Al2O3 (sapphire)
Gap: 9.0 eV

RbWTaO6
Gap: 3.8 eV

DyV2BiO8
Gap: 2.66 eV

Li2ZrTeO6
Gap: 4.06 eV

Sr3V2O8
Gap: 3.75 eV

Ge0.969Ga0.026Mo0.005O2
Gap: 4.6 eV